Table 8. Band-gap energy of some solids
Material	Eg (eV)
Cd0.2945Hg0.7055Te	0.22
Rb2Au2Cd2S4	2.81
CsCdCl3	4.75
Cs2Cd3Te4	2.45
CdAg	0
Li2CdSnSe4	2.2